What is the bandgap of YAl₃(BO₃)₄? It is 7.5 eV. CdAl₂S₄ is characterized by a bandgap of 4.2 eV.